compound, source, unit cell
Al1.08Pd4.92 (Fm-3m), lab-measured, a = 3.87 Å
"Dy2Te4SO14 (P-1, 100 K)", lab-measured, 14.3 Å³ per atom
UB2Ru3 (P6/mmm), lab-measured, "a = 5.48 Å, c = 2.96 Å, 12.8 Å³ per atom"
"Mn2AlB2 (Cmmm, ceramic, orthorhombic Fe2AlB2-type MAB phase)", lab-measured, "a = 2.92 Å, b = 11.06 Å, c = 2.9 Å"